CoSi2 (Fm-3m, film, (111) face): Lower of the two preferred (most stable) heights, 5 and 6 monolayers, of CoSi2(111) islands that coexist on Si(111) at nominal coverages of 2.5 to 5 monolayers, one monolayer being 3.088 A; the islands carry an extra Si bilayer on top, not a bulk-like termination by measurement -> value 5 monolayers (Si-Co-Si trilayers)